Cu0.68Ag0.3InTe2 is known to have a gap of approximately 0.9 eV.

Going from Hg3In2Te6 to CuIn5Te8, the gap rises from 0.72 eV to 0.94 eV.

How wide is the gap in CdTeO3? It's about 3.9 eV.

TeO3 (E_g = 3.25 eV) is a wide-gap material.

E_g(YCuTe2) = 0.6 eV.

Another example is FeSb2Te, with a gap of 0.27 eV.

PbTe possesses a gap of about 0.31 eV.

K2TeBr6's gap is about 2.17 eV.

UTeO has a gap of 0 eV. It is a metal.